The gap of LaRhSi is 0 eV, as it is metallic. For Ce₃I(SiS₄)₂, $E_g$ = 2.92 eV. Another example is SiSn₂S₄, with a gap of 2.0 eV. Take the gap of Y₄S₃(Si₂O₇) to be around 3.6 eV. Tl₄SiSe₄ has a gap of 1.7 eV. The gap of niobium disilicide is 0 eV, as it is metallic.